Some typical values of the band gap are 0.06 eV for CeFe2Al10, 0 eV for CeIr2, 0 eV for dicerium tricarbide and 0 eV for CeRh3C.